The valence and conduction bands of As0.19P0.81 are separated by 0.2 eV.

For RhAsS, the band gap is 1.2 eV.

For CdAs2, Eg = 1.0 eV.

The accepted value for the band gap of AlAs is around 2.16 eV.